As measured, Sc (P63/mmc, 300 K) is found to have an elastic constant C12 of 44.8 GPa. As measured, MgAl2O4 (Fd-3m, cubic spinel, 300 K) is found to have an elastic constant C12 of 152.6 GPa. CaMg(CO3)2 (R-3) was studied experimentally, and its elastic constant C12 equals 69 GPa. As measured, Mg2Sn (Fm-3m) is found to have an elastic constant C12 of 20.8 GPa. As measured, Ga2O3 (C2/m) is found to have an elastic constant C12 of 128 GPa. As measured, Be2SiO4 (R-3) is found to have an elastic constant C12 of 148 GPa. As measured, Cu2O (Pn-3m, cuprite, simple cubic) is found to have an elastic constant C12 of 105 GPa. As measured, Ta0.6W0.4 (Im-3m, 298 K) is found to have an elastic constant C12 of 180.5 GPa.